The accepted value for the band gap of Gd3Ga3Al2O12 is 5.96 eV.

The band gap in Ga0.51In0.49P amounts to 1.9 eV.

The conduction band of LiGa0.55In0.45Te2 lies approximately 1.84 eV above its valence band.

Elemental gallium has no band gap: it is a metal.

Going from ZnGa2GeN4 to gallium iodate (Ga(IO3)3), the band gap rises from 3.02 eV to 3.94 eV.

Take the band gap of thallium gallium disulfide (TlGaS2) to be 2.45 eV.

For KGaGeSe4, the band gap is 2.32 eV.

The band gap is 4.85 eV in Ga2O3 (β), against 1.27 eV in Ga2SeTe2.